Gap
- Gd2FeSbO7: 2.15 eV
- Sr3AlSb3: 0.7 eV
- NaSbTe2: 0.47 eV
- AgSbS2: 1.72 eV
- EuZn2Sb2: 0.45 eV
- Mg(SbO3)2: 4.05 eV
- Cs3Bi1.34Sb0.66Br9: 2.49 eV
- SiSbTe3: 0.6 eV
- SbSn: 0 eV
- Ca5Sb2(NH)2: 1.88 eV